Measured properties

compound & method & unit cell \\
\hline
Pd3Pb (Pm-3m, powder, 296 K) & experiment & a = 4.031 Å \\
Al0.77Sc0.23N (P63mc, film) & experiment & c = 4.988 Å \\
PuPb3 (Pm-3m) & experiment & a = 4.808 Å, 27.79 Å³ per atom \\
PbTiO3 (P4mm, ceramic, tetragonal perovskite, 300 K) & experiment & a = 3.9 Å \\
Rb2B4O7 (P-1) & experiment & 12.80 Å³ per atom \\
Cd8Ag5 (I-43m) & experiment & a = 9.96 Å, 19.00 Å³ per atom \\
CoAg3(CN)6 (P-31m, powder) & experiment & a = 7.025 Å, c = 7.102 Å \\
Ca3PbO (Pm-3m, 295 K) & experiment & a = 4.85 Å \\
Ba2GdPaO6 (Fm-3m, powder) & experiment & a = 8.774 Å \\
CeCu2.2Ge2 (I4/mmm) & experiment & a = 4.17 Å, c = 10.2 Å \\
C2H (P21/c) & experiment & 9.92 Å³ per atom \\
Na2ZnInF7 (Imma, powder) & experiment & a = 7.408 Å, b = 10.476 Å, c = 7.573 Å \\
K5CeFe2N12O24 (Pn-3) & experiment & a = 10.38 Å, 12.71 Å³ per atom \\
Li2CuSn2 (I41/amd) & experiment & a = 4.426 Å, c = 19.409 Å \\
As8S9 (P2/c) & experiment & 25.21 Å³ per atom \\
Co(ReO4)2 (P-3m1, 295 K) & experiment & c = 6.12 Å \\